How wide is the band gap in Cs2NaVCl6? It's approximately 2.64 eV. CsCdGdSe3 possesses a band gap of around 2.6 eV. The band gap of CsTl0.84Cl3 is 2.5 eV. Cesium magnesium iodide possesses a band gap of around 4.8 eV.